Li4CdGe2S7 has a band gap of approximately 3.6 eV.

Lithium orthothiogermanate has a wider band gap (4.13 eV) than Li2NiSn3S8 (1.35 eV).

The band gap of LiCu3TiTe4 is approximately 1.34 eV.

The conduction band of LiSi2N3 lies about 6.4 eV above its valence band.

Li2PbGeS4 has a 2.41 eV band gap.